Experiments find that GeSe (Pnma, surface, orthorhombic (GeS-type, Pnma)) has an ionisation energy of 5.47 eV.
Experiments find that CH3NH3SnBr3 (Pm-3m, film) has an ionisation energy of 5.67 eV.
Experiment gives Ba0.97La0.03SnO3 (Pm-3m, film, 20 nm, (001) face) an ionisation energy of 7.526 eV.
Experiment gives Cu2SnS3 (Cc, powder) an ionisation energy of 5.18 eV.
Experiments find that GaN (P63mc, film, (0001) face) has an ionisation energy of 6.5 eV.
Experiments find that Cs2AgBiBr6 (Fm-3m, film, cubic double perovskite) has an ionisation energy of 5.75 eV.
Experiments find that CeO2 (Fm-3m, film, (100) face) has an ionisation energy of 8.1 eV.
Experiments find that Fe2O3 (R-3c, film, hematite (alpha, corundum type)) has an ionisation energy of 6.6 eV.
Experiments find that In2O3 (Ia-3, film, bixbyite) has an ionisation energy of 7.1 eV.
Experiments find that TiO2 (I41/amd, (001) face) has an ionisation energy of 7.99 eV.
Experiments find that ZnS (F-43m, (110) face) has an ionisation energy of 7.5 eV.
Experiments find that CsPbCl3 (Pm-3m, film, cubic perovskite) has an ionisation energy of 6.8 eV.
Experiment gives CH(NH2)2SnBr3 (Pm-3m, film) an ionisation energy of 6.23 eV.
Experiment gives CuSbS2 (Pnma, film, chalcostibite) an ionisation energy of 4.98 eV.
Experiments find that CeO2 (Fm-3m, film, (100) face) has an ionisation energy of 7.6 eV.